Consider Pr0.5Sr0.5MnO3, which has a band gap of 0.3 eV. What is the band gap of PrOs4P12? It has none, as it is a metal. PrFe4P12 has no band gap: it is a metal. PrO2's band gap is approximately 2.0 eV.